[lab-measured] Cr (Im-3m): Approximate Re content above which Cr's antiferromagnetic spin-density wave first becomes commensurate with the lattice (triple point of the incommensurate, commensurate and paramagnetic phases): value = 0.3 at.% Re
[lab-measured] TaCo2 (Fd-3m, polycrystal, 1473 K): Approximate solubility limit of Re in cubic C15 TaCo2 at 1200 °C, in at.% of all atoms; more Re turns it into the hexagonal C36 Laves phase. The boundary was drawn between single-phase alloys with about 29 at.% Ta (C15 at 2.6 and C36 at 4.8 at.% Re); the site Re takes was not determined: value = 3.5 at.% Re